LaOs4P12 is a metallic conductor, and has no forbidden gap. The accepted value for the forbidden gap of BaNb2P2O11 is 3.55 eV. The forbidden gap of InAs0.81P0.19 (0.56 eV) is narrower than that of manganese phosphorus triselenide (2.27 eV).